Task: give the experimental result for SrNb2Bi2O9 (Cmc21, powder, UV-visible absorption edge).
Answer: band gap 3.43 eV

Task: give the experimental result for HfS2 (P-3m1, CdI2-type layered hexagonal, optical absorption, 300 K).
Answer: band gap 2.01 eV

Task: give the experimental result for La4Se3O4 (Amm2, diffuse reflectance).
Answer: band gap 1.89 eV

Q: What band gap has been measured for K2ZnSe2 (Ibam, powder, diffuse reflectance)?
A: 3.4 eV.

Task: give the experimental result for Ga2O3 (C2/m, film, monoclinic beta, XPS energy loss onset).
Answer: band gap 4.88 eV

Q: What band gap has been measured for Ni2Mo3O8 (P63mc, polar hexagonal A2Mo3O8 (kamiokite type), optical transmittance)?
A: 1.7 eV.

Q: What band gap has been measured for BaNbO2N (Pm-3m, optical absorption edge)?
A: 1.8 eV.

Task: give the experimental result for ZnO (P63mc, wurtzite, photoluminescence, 10 K).
Answer: band gap 3.44 eV

Q: What band gap has been measured for RuSb2 (Pnnm, marcasite, electrical resistivity)?
A: 0.29 eV.

Task: give the experimental result for Cs2AgBiBr6 (Fm-3m, film, cubic double perovskite, UV-vis absorption).
Answer: band gap 2.18 eV

Task: give the experimental result for Tm2O3 (Ia-3, optical spectra (Kimura et al. 2000)).
Answer: band gap 5.48 eV

Task: give the experimental result for Cd3P2 (P42/nmc, 300 K).
Answer: band gap 0.53 eV

Q: What band gap has been measured for Ga2O3 (C2/m, film, beta (monoclinic), UV-Vis transmission and reflection)?
A: 4.96 eV.

Q: What band gap has been measured for Mg2Ge0.6Si0.4 (Fm-3m, intrinsic resistivity against temperature)?
A: 0.75 eV.

Task: give the experimental result for In6S7 (P21/m, optical band-edge spectroscopy).
Answer: band gap 0.93 eV

Task: give the experimental result for InAgS2 (Pna21, film, 110 nm, optical band gap).
Answer: band gap 2.1 eV

Task: give the experimental result for MnCr2O4 (Fd-3m, nanostructure, UV-vis absorption).
Answer: band gap 2.9 eV

Q: What band gap has been measured for Ti0.96Cu0.04O2 (I41/amd, diffuse reflectance)?
A: 3.06 eV.

Task: give the experimental result for In0.26Ga0.74P (F-43m).
Answer: band gap 2.19 eV

Q: What band gap has been measured for SrNbO2N (I4/mcm, optical absorption edge)?
A: 1.9 eV.

Task: give the experimental result for BiSI (Pnma, powder, diffuse reflectance).
Answer: band gap 1.51 eV

Task: give the experimental result for AgO (P21/c, lower end of a quoted experimental range).
Answer: band gap 1.0 eV

Q: What band gap has been measured for GaP0.40Sb0.60 (F-43m, zinc blende, spectroscopic ellipsometry, 300 K)?
A: 1.04 eV.

Task: give the experimental result for Al0.08In1.92Se3 (P61, optical absorption edge).
Answer: band gap 1.8 eV